AlPtU has no gap: it is a metal.

ThPt2B2C has no gap: it is a metal.

For PtS, E_g = 0.64 eV.

How wide is the gap in Ce3Pt3Sb4? It's around 0.08 eV.

CePtSi2 has a gap of 0 eV. It is a metal.

For NbPtGe, the gap is zero.

Zr5Pt3 is a metal (E_g = 0 eV).

LaPtSi is a metallic conductor, and has no gap.

UPt2Sn is a metal (E_g = 0 eV).

For SrPt3P, the gap is zero.